Bi1.1Sb0.9Te2S is a narrow-gap material with an energy gap of 0.36 eV. Pb0.975Na0.025Se0.5S0.25Te0.25 is a narrow-gap material with an energy gap of approximately 0.28 eV.